What is the bandgap of SbTa3? It has none, as it is a metal.

The bandgap in Sn2SbS1.8Se0.2I3 amounts to approximately 1.6 eV.

For Mg3Sb2, the bandgap is 0.82 eV.

Consider Al0.2Ga0.8Sb, which has a bandgap of 0.94 eV.

For CuSbS2, the bandgap is around 1.5 eV.

The accepted value for the bandgap of InAs0.4Sb0.6 is about 0.1 eV.